The band gap in Li2EuGeS4 amounts to 2.54 eV.

ErMo6S8 has a band gap of 0 eV. It is a metal.

SrEr2S4 has a 3.54 eV band gap.

The conduction band of erbium chromite (ErCrO3) lies 3.28 eV above its valence band.

TlErP2Se6 and MgEr2S4 have band gaps of 2.13 and 2.38 eV, respectively.

What is the band gap of Er(FeGe)2? It has none, as it is a metal.

CdEr2S4's band gap is 1.8 eV.

ErPd2Sn has a band gap of 0 eV. It is a metal.

Er2Al3Si2 is metallic, so its band gap is 0 eV.